Reported measurements

Experiments find that TiO2 (P42/mnm, along a, 1.6 K) has a static permittivity of 111.
Experiment gives Zn(GaO2)2 (Fd-3m) a static permittivity of 11.3.
Experiment gives InAs (F-43m) a static permittivity of 14.55.
Experiment gives NaV2O5 (Pmmn, along a, 300 K) a static permittivity of 9.5.